The forbidden gap in Sr5Ta4O15 amounts to around 4.75 eV. Na3C3N3O3's forbidden gap is 5.06 eV. Consider Zn4B6O13, which has a forbidden gap of about 5.8 eV. The forbidden gap is 3.25 eV in Bi12GeO20, against 0.15 eV in BaIrO3. CuSeO3 is a wide-gap material. Its forbidden gap is 3.9 eV.